Rb2SnBr5.5I0.5 is a semiconductor. Its band gap is approximately 2.29 eV.

What is the band gap of CsSn2Br5? It is 3.3 eV.

What is the band gap of CrBr3? It is around 1.48 eV.

With a band gap of 7.4 eV, RbBr is an insulator.

Consider Hg3Te2Br2, which has a band gap of 2.7 eV.

Eg(Cd2Hg2Br2S2) = 2.41 eV.